Os2Lu is metallic, so its band gap is 0 eV. For LuRh5, the band gap is zero. For LuRu2, the band gap is zero. Lutetium dodecaboride has a band gap of 0 eV. It is a metal. What is the band gap of Cu2Lu? It has none, as it is a metal. Another example is lutetium orthovanadate, with a band gap of around 3.8 eV. Lu(FeGe)2 has no band gap: it is a metal. Lutetium sesquicarbide has no band gap: it is a metal. LuGG's band gap is 5.53 eV. For LuFeO3, the band gap is approximately 2.06 eV.